| Compound | E_g (eV) |
|---|---|
| cobalt dichloride | 3.35 |
| Cd3PCl3 | 2.7 |
| lanthanum trichloride | 7.0 |
| CsHgNCl2O3 | 3.1 |
| Hg3Te2Cl2 | 2.63 |
| Ca2FeClO3 | 2.19 |
| Ca2BN2Cl | 3.99 |
| SrBiClO2 | 3.5 |
| rubidium chloride | 8.29 |
| Al2Ag2Bi2S3Cl8 | 2.2 |